For thallium monoselenide, E_g = 0.74 eV. The valence and conduction bands of zinc monoselenide are separated by 2.7 eV. Fe0.17ZrSe2 possesses a band gap of around 0.43 eV. It takes 3.6 eV to lift an electron across the band gap of Gd2SeO2.